Table 1. Bandgap of some solids
Material	Eg (eV)
C16H22Br6F2N2Sn	2.58
C5H6ClN3O2	2.87